Zn0.59Be0.41Se and RbBe2BO3F2 have gaps of 3.64 and 8.18 eV, respectively. CeBe13 has no gap: it is a metal. Ba3SiO is known to have a gap of 0.62 eV.